Some typical values of the bandgap are 3.98 eV for Ga1.4In0.6O3, 2.67 eV for Ca2V2O7, 3.1 eV for RbVO3, 3.5 eV for CaTiO3, 3.2 eV for BiOIO3, 3.22 eV for BaTiO3, 2.34 eV for GdBi2ClO4, 4.79 eV for Al0.2Ga1.8O3, 8.9 eV for Be3Al2Si6O18 and 1.96 eV for Pb2Pd(SeO3)2Cl2.